The band gap is 4.5 eV for CsIO2F2 and 3.5 eV for neodymium stannate.